Measured properties

composition	unit cell (experimental)
PrCrO3 (Pnma, powder, 10 K)	a = 5.476 Å, b = 7.7 Å, c = 5.444 Å